Some typical values of the forbidden gap are 2.05 eV for Tl2Hg3S4, 1.7 eV for Tl2GeSe3, 2.58 eV for Tl3NbS4, 1.26 eV for Tl2SnHgSe4, 1.28 eV for Tl2HgGeSe4, 1.56 eV for TlSbS2, 2.13 eV for TlErP2Se6, 0.68 eV for TlFeSe2, 1.68 eV for TlSbP2Se6 and 0.82 eV for TlSbSe2.